Reported measurements

compound, source, value [1 (ratio R/R0)]
"Ag (Fm-3m, 295 K): Electrical resistance of silver at a nominal pressure of 8.80 GPa (Bridgman's 1952 pressure scale) divided by its zero-pressure resistance; below 1 means compression lowers it; resistance, not corrected for the sample's change of size", measured, 0.809
"Ag (Fm-3m, 295 K): Electrical resistance of silver at a nominal pressure of 6.85 GPa (Bridgman's 1952 pressure scale) divided by its zero-pressure resistance; below 1 means compression lowers it; resistance, not corrected for the sample's change of size", measured, 0.831